Reported measurements

## Tb (P63/mmc): Approximate critical uniaxial tensile stress along [0001] above which the helical antiferromagnetic phase of Tb vanishes and it orders directly as a ferromagnet (tension positive)
Lab-measured results
value: 580 bar

## RbCl (Fm-3m): Pressure constant A of the Simon equation P - P0 = A[(T/T0)^c - 1] fitted to the measured melting curve of rocksalt RbCl from 1 bar to about 7.8 kbar, with P0 = 1 bar, T0 = 993.45 K and c = 5.02; the melting point rises with hydrostatic pressure
Lab-measured results
value: 8122 bar